The band gap is 0 eV for BaFe₂Al₉ and 2.2 eV for BaCu₃GaS₄.